Experimental results

compound & method & value [fraction of Co sites] \\
\hline
Eu(CoP)2 (I4/mmm, powder): Ni fraction x in Eu(Co1-xNix)2P2 near which rising Ni content drives a first-order change from the uncollapsed to the collapsed tetragonal structure (c falls from about 11.0 to 9.75 A; the two coexist at x = 0.3 and 0.35) & experiment & 0.3 \\